The valence and conduction bands of Pb2MoO5 are separated by around 4.25 eV. CuTaO3 possesses a band gap of 2.23 eV. It takes about 4.0 eV to lift an electron across the band gap of RbIO3. Ca3V2O8 has a 3.55 eV band gap. What is the band gap of Lu2O2Bi? It has none, as it is a metal. SmZnAsO exhibits a band gap of around 1.9 eV. For BaIrO3, the band gap is approximately 0.15 eV. Pb2Ru2O6.5 is a metallic conductor, and has no band gap. CsZn0.25W1.75O6's band gap is about 3.5 eV. For SrCu2O2, the band gap is 3.3 eV.